formula, source, value [degC]
"BaTiO3 (P4mm, polycrystal, 97% dense): Ferroelectric Curie temperature (tetragonal to cubic) with 30% of Ba replaced by Sr, down from 125 degC in undoped BaTiO3", measured, 35
Ni4Mo (I4/m): Order-disorder critical temperature (ordered D1a to disordered fcc) of Ni4Mo with 0.41 wt.% Cr (0.52 at.%) added at a fixed Ni:Mo ratio of 4:1; lowered from 868 degC without Cr, measured, 865